Band gap
- Ba₂FeSbS₅: 0.95 eV
- barium nickel tungstate: 3.2 eV